Li3CuO3 and Sr2Co(BO3)2 have band gaps of 0.88 and 3.5 eV, respectively. For RbNdTa2O7, the band gap is 4.54 eV. For Ba2Sb2O2S3, the band gap is about 2.78 eV. Consider LaOBiS2, which has a band gap of around 1.0 eV. The band gap in dysprosium oxide amounts to about 5.0 eV.